What is the band gap of Ta₅Ge₃? It has none, as it is a metal.

$E_g$(CdGeAs₂) = 0.53 eV.

For Na₂SrGeS₄, the band gap is approximately 3.8 eV.

V₂GeN is a metal, with no band gap.